- PbSe (Fm-3m, film): Temperature slope of the depth below the conduction-band edge of a deep level attributed most probably to Se vacancies, from the fit E = 130 + 0.32 T meV (positive means the level moves further below the edge on warming, per kelvin): value (lab-measured) 0.32 meV/K
- Pb0.724Sr0.276Se (Fm-3m): temperature coefficient of the band gap, dEg/dT: value (lab-measured) 0.0712 meV/K